Fe has a gap of 0 eV. It is a metal.

$E_g$(UFe₄P₁₂) = 0.05 eV.

SrRbFe₄As₄ is metallic, so its gap is 0 eV.

The gap of Fe₂GeS₄ (1.36 eV) is narrower than that of FeNb₂O₆ (2.08 eV).

Consider Fe₂SiS₄, which has a gap of 1.54 eV.

The gap in CaFeSeO (Pnma) amounts to 1.83 eV.

FeP₄ is characterized by a gap of 0.32 eV.

SmFeO₃ is a semiconductor. Its gap is 2.06 eV.

The accepted value for the gap of TlFeSe₂ is approximately 0.68 eV.